Lithium iodate (LiIO3) is a wide-gap material. Its band gap is 4.37 eV. With a band gap of 2.2 eV, trilithium nitride is a semiconductor. The valence and conduction bands of LiNb0.11Ta0.89O3 are separated by 4.01 eV. The valence and conduction bands of Li3AlP2 are separated by 2.75 eV. The conduction band of Li2ZnGeS4 lies about 4.07 eV above its valence band. Lithium triniobate is characterized by a band gap of 3.71 eV. For lutetium lithium fluoride, E_g = 11.0 eV. Lithium metaniobate (LiNbO3) is a wide-gap material. Its band gap is approximately 4.0 eV. LaAg is a metal, with no band gap. LaIrP is metallic, so its band gap is 0 eV.